The gap is 0 eV for CeCo2Si2 and 0 eV for Ti2Co.